Forbidden gap
- C24H66N6O3Bi3I17: 1.59 eV
- EuFBiS2: 0 eV